CeClO (Eg = 3.05 eV) is a wide-gap material.

CePt2Si2 is a metal (Eg = 0 eV).

CePtSi2 has a forbidden gap of 0 eV. It is a metal.

Another example is Ce3Pt3Sb4, with a forbidden gap of about 0.08 eV.

The forbidden gap of CeFe2Ge2 is 0 eV, as it is metallic.

CeIn3 has no forbidden gap: it is a metal.

CePtIn is metallic, so its forbidden gap is 0 eV.

What is the forbidden gap of CePdAl3? It has none, as it is a metal.

CePd2In has no forbidden gap: it is a metal.

CeRuSi3 has no forbidden gap: it is a metal.